Al₄SiC₄ (Eg = 2.5 eV) is a semiconductor.

Ce₂SiS₅ is characterized by a band gap of 2.34 eV.

How wide is the band gap in OsSi? It's 0.34 eV.

PrSi₂ has no band gap: it is a metal.

K₂EuSiSe₅ (Eg = 2.0 eV) is a semiconductor.

Mg2Ge0.8Si0.2 has a 0.71 eV band gap.

Ag₈SiSe₆ is known to have a band gap of 0.97 eV.

What is the band gap of Si0.046Ge0.945Sn0.009? It is approximately 0.7 eV.

Take the band gap of EuCu₂SiS₄ to be about 2.36 eV.

KCeSiS₄ is characterized by a band gap of around 2.68 eV.